Reported measurements

| compound | value [mol% Ti2O3], measured |
|---|---|
| Al2O3 (R-3c): Solubility limit of Ti2O3 (Ti3+ on Al sites) in corundum Al2O3 at 1710 °C under high-purity argon | 2.7 |